It takes 5.49 eV to lift an electron across the forbidden gap of Y3GaO6.

The forbidden gap in Cu0.645Ga0.615Ge0.38S2 amounts to about 2.28 eV.

Consider CuGa0.25In0.75Se2, which has a forbidden gap of around 1.13 eV.

For HgGaInS4, $E_g$ = 2.41 eV.

Ga2Mo2C has a forbidden gap of 0 eV. It is a metal.

PtGa2 is a metal, with no forbidden gap.

Zn0.12Mn0.88Ga2Se4 has a 2.65 eV forbidden gap.

Consider AgGaSiSe4, which has a forbidden gap of around 2.63 eV.

How wide is the forbidden gap in Cu0.11Li0.89GaO2? It's approximately 3.0 eV.

Cr2GaC has no forbidden gap: it is a metal.